Table 7. Energy gap of some solids
Material	$E_g$ (eV)
YTaN2O	2.1
KBa2Ta3O10	3.5
TaP	0
KTaN2	2.5
TaBe12	0
PbTa2V2O11	2.24